Table 3. Bandgap of some solids
Material	E_g (eV)
NaZrCuS3	1.4
NiZr2	0
SnZr0.58Ti0.42Se3	0.78
ZrAl	0